Some typical values of the band gap are 1.71 eV for Tl2CdGeSe4, 2.03 eV for TlDyP2Se6, 2.6 eV for Tl2SiS3, 0 eV for AuTl2, 2.4 eV for CdTm2S4, 2.57 eV for SrTmCuS3, 4.1 eV for Tm(IO3)3, 0 eV for TmIn3, 0.3 eV for thulium(II) telluride and 2.43 eV for thulium(III) sulfide.